compound	electronic permittivity (experimental)
UFe4P12 (Im-3, filled skutterudite, cubic)	17
YAlO3 (Pnma, orthorhombic distorted perovskite (Pbnm), along b, 300 K)	3.625